Na3InP2 has a 1.37 eV band gap. NaHfCuSe3 is a semiconductor. Its band gap is 1.3 eV. How wide is the band gap in Cu3NaSn2O6? It's approximately 2.2 eV. Sodium metastannate is known to have a band gap of approximately 4.2 eV. Caesium sodium bismuth chloride is a wide-gap material whose band gap is approximately 3.42 eV. Sodium bromide (NaBr) possesses a band gap of about 7.5 eV. Sodium fluoride possesses a band gap of approximately 11.5 eV. The conduction band of NaSb lies 0.82 eV above its valence band. NaBi3O4Cl2's band gap is around 3.04 eV. For Na8Sn2(Ge2S6)2, $E_g$ = 2.06 eV.